Gap
- Y₂Ta₂O₅N₂: 2.2 eV
- YAG: 6.5 eV
- hafnium(IV) oxide: 5.8 eV
- CsIO₂F₂: 4.5 eV
- CsCa₂Nb₃O₁₀: 3.65 eV
- BaTi(PO₄)₂: 3.8 eV
- BiCuTeO: 0.4 eV
- Ca₂Sb₂O₂S₃: 2.36 eV
- bismuth dioxide (BiO₂): 2.0 eV
- barium metaniobate: 3.77 eV